compound, source, value [degC]
"AgSbS2 (C2/c, powder): Cation-ordering transition temperature (Ag/Sb-ordered monoclinic alpha to disordered cubic beta), onset of a smeared DTA peak on heating, with Cd at 6.2% of all atoms (2 Cd replacing Ag + Sb); lowered from 367 degC in Cd-free AgSbS2 (+/-5 degC)", experimental, 322
"VO2 (P42/mnm, film): Rutile-to-monoclinic (metal-to-insulator) transition temperature on cooling of VO2 with 3 at% La replacing V (undoped film: 57.1 degC)", experimental, 54.9
"Co (Fm-3m, polycrystal): Temperature at which cobalt starts to transform from fcc to hcp on cooling (Ms) at 10 degC/min, the steady value reached after many transformation cycles (up to 100)", experimental, 399
"VO2 (P42/mnm, film): Monoclinic-to-rutile (insulator-to-metal) transition temperature on heating of VO2 with 2 at% La replacing V (undoped film: 79.9 degC)", experimental, 79.6
"SrSiO3 (C2/c): Minimum melting temperature of the continuous SrSiO3-CaSiO3 solid solution, reached at 44 wt% CaSiO3 (about 53% of Sr replaced by Ca); Ca lowers it from 1580 degC in pure SrSiO3", experimental, 1474
"Mg2GeO4 (Fd-3m): Highest temperature at which the (Mg1-xZnx)2GeO4 spinel solid solution is stable, reached when a fraction x = 0.25 of the Mg is replaced by Zn, from hydrothermal phase-equilibrium runs", experimental, 880
"LaGaO3 (Pnma, powder): Rough temperature up to which Co3+ substituting for Ga in LaGa1-xCoxO3 (x below 0.1) stays low-spin (non-magnetic); on further heating it crosses over gradually to high spin until about 600 degC, a range above the host's orthorhombic-to-rhombohedral transition", experimental, 300
"BaTiO3 (Amm2, polycrystal): Ferroelectric Curie temperature (polar order lost at the tetragonal-to-cubic transition, above the orthorhombic range) with 1% of Ti replaced by Ru, by X-ray diffraction; the permittivity peak lies near 110 °C, and 120 °C is quoted for pure BaTiO3", experimental, 120
"Co (Fm-3m): Curie temperature of fcc cobalt, where ferromagnetic (parallel) order gives way to paramagnetism, by extrapolation of the spontaneous magnetization", experimental, 1121
"MnAlCu2 (Fm-3m, polycrystal): Chemical order-disorder temperature between the L21 (Heusler) and B2 orders in Cu2MnAl with 40% of the Mn replaced by Cu (15 at.% Mn, 25 at.% Al); 644 degC in the stoichiometric alloy", experimental, 604
"TiPd (Pmma): Martensite start temperature (cubic B2 to orthorhombic B19, on cooling) of TiPd with 6.47 at.% Hf in place of Ti (Ti43.53Pd50Hf6.47), down from 505 degC at 0.18 at.% Hf", experimental, 355
"TiPt (Pmma): Austenite start temperature (orthorhombic B19 to cubic B2, on heating) of TiPt with 10% of the Pt replaced by Co (Ti50Pt45Co5), lower than in undoped TiPt (about 1000 to 1050 degC)", experimental, 957
"Al2O3 (C2/m, powder): Temperature at which theta-Al2O3 powder transforms irreversibly to alpha-Al2O3 on heating, with Er as 0.1% of the cations (nominal, with 250 ppm Mg): about 1325 degC, raised from about 1280 degC without Er", experimental, 1325
Hf (P63/mmc): Temperature at which hcp (alpha) Hf transforms to bcc (beta) Hf on heating at ambient pressure; bcc is the stable phase above it, experimental, 1742
"Ag2Se (P212121): Temperature of the order-disorder transition to the body-centred cubic (superionic) phase at its minimum in the Ag2Se-Ag2S series, reached with about 30-40% of the Se replaced by S (the orthorhombic solid solution extends to 30% S). Sulfur lowers it to about this value from 134 degC in pure Ag2Se", experimental, 70
"SnF2 (P41212): Temperature of the continuous (second-order, ferroelastic) transition between tetragonal gamma-SnF2 (P41212, the form above it) and orthorhombic beta-SnF2 (P212121, the form below it)", experimental, 66
"GeTe (R3m, polycrystal): Approximate ferroelectric (polar rhombohedral to cubic) transition temperature of Ge1-xInxTe with 5 to 6% of Ge replaced by In, lowered from about 370 degC in undoped GeTe", experimental, 300
"TiPd (Pmma): Martensite start temperature (cubic B2 to orthorhombic B19, on cooling) of TiPd with 10% of the Ti replaced by Zr (5 at% Zr), lowered from 527 degC in undoped TiPd", experimental, 467
"TiPd (Pmma): Austenite finish temperature (martensite to cubic B2, on heating) with 10 at.% Hf in place of Ti (Ti40Pd50Hf10), down from 587 degC in undoped TiPd", experimental, 306
"MnPd (P4/mmm, powder): Néel temperature (antiferromagnetic order) of stoichiometric MnPd with no deliberate defects, the reference for Mn-rich Mn1.03Pd0.97 (490 ± 10 °C) in the same study", experimental, 540
"Cd (P63/mmc): Order-disorder temperature of hcp Cd with 25 at.% of the Cd replaced by Mg: hexagonal MgCd3 (D019) superlattice below, disordered hcp solid solution above, taken at the peak of the specific heat", experimental, 77.7
"LiTaO3 (R3c, polycrystal): Ferroelectric Curie temperature of Mg-doped, Ta-deficient LiTaO3 of nominal composition Li0.985Mg0.157Ta0.94O3; higher than the roughly 660 °C quoted for undoped stoichiometric LiTaO3", experimental, 692
"TiPd (Pmma): Austenite finish temperature (orthorhombic B19 to cubic B2, on heating) with 2 at.% Co in place of Pd (Ti50Pd48Co2), down from 587 degC in undoped TiPd", experimental, 545